When Cu (Fm-3m, polycrystal, 295 K) is measured, the Poisson's ratio is 0.34.
Researchers measured Ti (P63/mmc, polycrystal, 293 K) and found that its Poisson's ratio is 0.318.
When GaSb (F-43m) is measured, the Poisson's ratio is 0.248.
When TiC0.98 (Fm-3m, 300 K) is measured, the Poisson's ratio is 0.19.
When PbGa6Te10 (P3221, polycrystal, 98% dense, 295 K) is measured, the Poisson's ratio is 0.22.
Researchers measured UO2 (Fm-3m) and found that its Poisson's ratio is 0.324.
When UB4 (P4/mbm, polycrystal) is measured, the Poisson's ratio is 0.15.
When ZnTiNi2Sb2 (F-43m) is measured, the Poisson's ratio is 0.28.
When Ho3NbO7 (Fm-3m, 97.8% dense) is measured, the Poisson's ratio is 0.282.
When CdS (P63mc) is measured, the Poisson's ratio is 0.364.
When Mg1.97Li0.03Si0.3Sn0.7 (Fm-3m, doped, cubic antifluorite, 300 K) is measured, the Poisson's ratio is 0.193.
When CsF (Fm-3m) is measured, the Poisson's ratio is 0.318.
When Ir (Fm-3m) is measured, the Poisson's ratio is 0.26.
When Ti3AlC2 (P63/mmc, 295 K) is measured, the Poisson's ratio is 0.2.
Researchers measured ZrC0.94 (Fm-3m) and found that its Poisson's ratio is 0.187.
Researchers measured Ti3Hf2C3N2 (Fm-3m) and found that its Poisson's ratio is 0.2.
Researchers measured Ti4HfC4N (Fm-3m) and found that its Poisson's ratio is 0.17.
Researchers measured Dy2SrAl2O7 (I4/mmm, polycrystal) and found that its Poisson's ratio is 0.257.
Researchers measured KCl (Fm-3m, 295 K) and found that its Poisson's ratio is 0.279.
When PbSe (Fm-3m) is measured, the Poisson's ratio is 0.291.
Researchers measured NbTiV (Im-3m) and found that its Poisson's ratio is 0.36.
Researchers measured Fe (Im-3m, polycrystal, 295 K) and found that its Poisson's ratio is 0.29.
Researchers measured LiCoO2 (R-3m) and found that its Poisson's ratio is 0.24.
When WC1.007 (P-6m2, 296 K) is measured, the Poisson's ratio is 0.185.
Researchers measured NiO (R-3m, 298 K) and found that its Poisson's ratio is 0.28.
When HoPO4 (I41/amd, polycrystal, 98% dense) is measured, the Poisson's ratio is 0.299.
When TiB2 (P6/mmm, polycrystal) is measured, the Poisson's ratio is 0.11.
Researchers measured Ti (P63/mmc, 298 K) and found that its Poisson's ratio is 0.308.
Researchers measured Co (P63/mmc, polycrystal, 295 K) and found that its Poisson's ratio is 0.31.
When B6P (R-3m, polycrystal) is measured, the Poisson's ratio is 0.11.
Researchers measured Au (Fm-3m) and found that its Poisson's ratio is 0.423.
Researchers measured Hf (P63/mmc) and found that its Poisson's ratio is 0.281.